formula, source, unit cell
CoMnGa2 (Fm-3m), experimental, a = 5.85 Å
Tm6FeSb2 (P-62m), experimental, "a = 8 Å, c = 4.11 Å, 25.3 Å³ per atom"
Mn3Sn (P63/mmc), experimental, "a = 5.68 Å, c = 4.53 Å"
"Fe1.815Al0.185O3 (R-3c, doped, corundum-type alpha-Fe2O3)", experimental, c = 13.74 Å
"FeTiO3 (R-3, powder, ilmenite, hexagonal setting)", experimental, "a = 5.09 Å, c = 14.09 Å"
Sr2IrO4 (I41/acd), experimental, "a = 5.49 Å, c = 25.78 Å, 13.9 Å³ per atom"
Ba0.95Pb0.05TiO3 (P4mm), experimental, "a = 3.99 Å, c = 4.04 Å"
"Ag2TeS3 (Cc, 300 K)", experimental, "a = 6.78 Å, b = 11.57 Å, c = 7.69 Å"
Mg3Si4H2O12 (P-1), experimental, 10.8 Å³ per atom
CuB2O4 (I-42d), experimental, "a = 11.48 Å, c = 5.62 Å, 8.8 Å³ per atom"
Sc2BeIr5B2 (P4/mbm), experimental, "a = 9.27 Å, c = 2.97 Å"
"Ni3P2H16O16 (C2/m, 298 K)", experimental, 8.0 Å³ per atom
K2Sn2O3 (R-3m), experimental, "a = 6 Å, c = 14.33 Å"
"Ba7SiB3BrO13 (P63mc, 296 K)", experimental, "a = 11.28 Å, c = 7.32 Å, 16.1 Å³ per atom"
Cr1.3Fe0.7O3 (R-3c), experimental, "a = 5 Å, c = 13.61 Å"
"C9H6N2 (P-1, 295 K)", experimental, 11.2 Å³ per atom